AlAs
Gap: 2.16 eV

CaAlSi
Gap: 0 eV